The band gap is 2.79 eV in CsPbBr0.6Cl2.4, against 2.16 eV in cesium hexachloroplatinate(IV) (Cs2PtCl6). Cs2SnCl2.97Br3.03 is a wide-gap material whose band gap is 3.59 eV. For CsGeB3O7, $E_g$ = 5.76 eV. The band gap is 2.67 eV in CsCdTbSe3, against 2.47 eV in Cs3Bi0.4Sb1.6Br9. Consider Cs2SnCl5.6Br0.4, which has a band gap of 3.87 eV. The accepted value for the band gap of Cs2In2Cl6 is 3.0 eV. For CsTe2O6, $E_g$ = 1.36 eV. For Cs2Ga2Se5, $E_g$ = 2.08 eV.